How wide is the energy gap in dimagnesium cobalt pentahydride (Mg2CoH5)? It's 2.0 eV. Magnesium silver antimonide exhibits an energy gap of approximately 0.16 eV. With an energy gap of 5.0 eV, Mg2PN3 is a wide-gap material. Dimagnesium silicate has a 8.7 eV energy gap.